| compound | value [mJ/m^2], measured |
|---|---|
| Fe0.78Mn0.17Al0.035C0.014 (Fm-3m, fcc austenite, 300 K): intrinsic stacking fault on {111} of austenite, from mean square strain versus stacking fault probability | 19.3 |